[experimental] SrO2 (I4/mmm, 298 K): formation enthalpy = -634 kJ/mol
[experimental] Fe(SbS2)2 (Pnma, 298.15 K): formation enthalpy = -256 kJ/mol
[experimental] CaN6 (Fddd): formation enthalpy = 46 kJ/mol
[experimental] Pd3Pb (Pm-3m): formation enthalpy = -118 kJ/mol
[experimental] NbF5 (C2/m, at 298 K, by fluorine combustion calorimetry): formation enthalpy = -1810 kJ/mol
[experimental] Sm2Sn2O7 (Fd-3m): formation enthalpy = -3060 kJ/mol
[experimental] GeBi6Te10 (R-3m, powder, 298 K): formation enthalpy = -313 kJ/mol
[experimental] ZrAl2 (P63/mmc): formation enthalpy = -162 kJ/mol
[experimental] MgMoO4 (C2/m, 298 K): formation enthalpy = -1400 kJ/mol
[experimental] (NH4)2SO4 (Pnma): formation enthalpy = -1180 kJ/mol
[experimental] Na3WO3N (Pmn21): formation enthalpy = -1360 kJ/mol
[experimental] Li7Sn2 (Cmmm, taking Li₁₃Sn₅'s enthalpy from a CALPHAD assessment, at 298 K, from hydrogen sorption equilibria): formation enthalpy = -366 kJ/mol
[experimental] KH2F3 (P212121, 298.15 K): formation enthalpy = -1260 kJ/mol
[experimental] TiH2 (Fm-3m, 323 K): formation enthalpy = -130 kJ/mol
[experimental] TlCuSe (P4/nmm, 298 K): formation enthalpy = -81 kJ/mol
[experimental] FePd3 (Pm-3m): formation enthalpy = -64 kJ/mol
[experimental] PuGa2 (P6/mmm): formation enthalpy = -190 kJ/mol
[experimental] MgTe6O13 (R-3, at 298 K, by acid-solution calorimetry): formation enthalpy = -2530 kJ/mol
[experimental] MgB20 (R-3m, 298 K): formation enthalpy = -179 kJ/mol
[experimental] C2H6O6 (P21/c, 298 K): formation enthalpy = -1430 kJ/mol
[experimental] CsHF2 (I4/mcm, 298.15 K): formation enthalpy = -924 kJ/mol
[experimental] ZrC (Fm-3m, 298 K): formation enthalpy = -207 kJ/mol
[experimental] BiSeI (Pnma, powder, 298 K): formation enthalpy = -102 kJ/mol
[experimental] AlH3 (R-3c, powder): formation enthalpy = -9.9 kJ/mol
[experimental] ZrTe2 (P-3m1, powder, 298.15 K): formation enthalpy = -294 kJ/mol
[experimental] NaVO3 (C2/c): formation enthalpy = -1150 kJ/mol
[experimental] Ag8GeTe6 (F-43m): formation enthalpy = -218 kJ/mol
[experimental] NbB2 (P6/mmm, 298 K): formation enthalpy = -181 kJ/mol
[experimental] Tm2O3 (Ia-3, powder, 298 K): formation enthalpy = -1890 kJ/mol